Band gap
- TlMg: 0 eV
- Tl3Bi3(PS4)4: 1.88 eV
- AuTl: 0 eV
- thallium bromide (TlBr): 2.68 eV
- TlSbP2Se6: 1.68 eV
- PtTl2: 0 eV